Experimental results

Researchers measured MgI2 (P-3m1) and found that its formation enthalpy is -364.1 kJ/mol.

Researchers measured GdF3 (Pnma, 298.15 K) and found that its formation enthalpy is -1699 kJ/mol.

Researchers measured Al2SiO5 (Pnnm, 298.15 K) and found that its formation enthalpy is -2590 kJ/mol.

When ZnSb (Pbca, orthorhombic Pbca) is measured, the formation enthalpy is -14 kJ/mol.

Researchers measured InPb (Fm-3m, 315 K) and found that its formation enthalpy is 2.594 kJ/mol.

Researchers measured EuFeO3 (Pnma) and found that its formation enthalpy is -1281 kJ/mol.

Researchers measured Li2Ca (P63/mmc, by solution calorimetry) and found that its formation enthalpy is -8.1 kJ/mol.

When RuSb2 (Pnnm, give or take 0.016, by direct synthesis calorimetry) is measured, the formation enthalpy is -50.4 kJ/mol.

Researchers measured Zr2Ga (I4/mcm, give or take 0.022, by direct synthesis calorimetry) and found that its formation enthalpy is -160 kJ/mol.

When HfC (Fm-3m, 298 K) is measured, the formation enthalpy is -208 kJ/mol.

When YbCl3 (C2/m, powder) is measured, the formation enthalpy is -960.2 kJ/mol.

When Se0.9Te0.1 (P3121) is measured, the formation enthalpy is -0.9832 kJ/mol.

Researchers measured NdOF (R-3m, powder, 298 K) and found that its formation enthalpy is -1202 kJ/mol.

Researchers measured BiS0.8Se0.2I (Pnma, 298 K) and found that its formation enthalpy is -115.9 kJ/mol.

Researchers measured CeSb (Fm-3m, powder, 300 K) and found that its formation enthalpy is -253 kJ/mol.

When Sc5Pb3 (P63/mcm, give or take 0.03, by direct synthesis calorimetry) is measured, the formation enthalpy is -490 kJ/mol.